Li2MnSn3S8 exhibits a band gap of 1.28 eV. Sn1.03Te and Cs2Sn2S6 have band gaps of 0.21 and 2.44 eV, respectively. E_g(Rb2Sn4S9) = 2.56 eV.